Values from experiment

compound & method & unit cell \\
\hline
GdScGe (I4/mmm, powder, 295 K) & experiment & a = 4.26 Å, c = 15.6 Å \\